Hf3Ge
Gap: 0 eV

barium digermanide
Gap: 1.0 eV